| Compound | E_g (eV) |
|---|---|
| KSb | 0.9 |
| KTa0.5Nb0.5O3 | 3.6 |
| KV₃Sb₅ | 0 |
| K₃AgSn₃Se₈ | 1.8 |
| KInSnS₄ | 2.3 |
| KBr | 7.4 |